| Compound | Eg (eV) |
|---|---|
| HfS1.2Se0.8 | 1.66 |
| Re6Se8Cl2 | 1.58 |
| LuMo6Se8 | 0 |
| NdMo6Se8 | 0 |
| CsZnYSe3 | 2.41 |
| Zn5CdSe6 | 2.43 |
| lead(II) selenate | 4.3 |
| Ba2BiInSe5 | 1.4 |
| copper zinc silicon selenide (Cu2ZnSiSe4) | 2.2 |
| Gd1.05Sc0.95Se3 | 1.2 |